The bandgap is 1.7 eV for Lu2EuSe4, 0.3 eV for Eu(MgBi)2, 0 eV for Eu, 2.32 eV for Cu2EuGeS4, 2.26 eV for ZnEuGeS4, 2.36 eV for EuCu2SiS4, 0 eV for Hg3TaF6, 4.1 eV for RbPbCO3F, 10.86 eV for KCaF3 and 9.0 eV for NiF2.